For Pb0.88Ge0.12Se, the forbidden gap is about 0.28 eV. NaK3Sn3Se8's forbidden gap is approximately 2.2 eV. It takes 1.88 eV to lift an electron across the forbidden gap of KEuPSe4. The forbidden gap of Pb2VO2(SeO3)2Cl is 2.41 eV.